Tb4GaSbS9
Energy gap: 2.44 eV

Tb4O4Se3
Energy gap: 1.38 eV

ScTc2
Energy gap: 0 eV

ThTc2
Energy gap: 0 eV

Tc3W2
Energy gap: 0 eV

Tc
Energy gap: 0 eV

Be22Tc
Energy gap: 0 eV

PbTe0.5Se0.35S0.15
Energy gap: 0.33 eV

Ba2TeO
Energy gap: 2.93 eV

BaBiTe3
Energy gap: 0.26 eV